Forbidden gap
- tricalcium tungstate (Ca3WO6): 3.6 eV
- CaMo6S8: 0 eV
- CASN (CaAlSiN3): 4.91 eV
- calcium lanthanum sulfide: 2.7 eV
- Ca2Sb2O2S3: 2.36 eV
- CaKFe4As4: 0 eV
- CsCa2Nb3O10: 3.65 eV
- CaPd2Bi2: 0 eV
- CaLa2Ti3O10: 3.4 eV
- calcium pyroantimonate (Ca2Sb2O7): 4.02 eV